Bandgap
- RbCuZrS3: 1.44 eV
- RbPb2Nb3O10: 2.6 eV
- Re2Y: 0 eV
- ReSi1.75: 0.15 eV